Reported measurements

In the laboratory, C (Fd-3m, (111) face) shows an electron affinity of 0.38 eV.
In the laboratory, GeS (Pnma) shows an electron affinity of 4.1 eV.
According to lab measurements, LiF (Fm-3m, film, (100) face) has an electron affinity of -2.7 eV.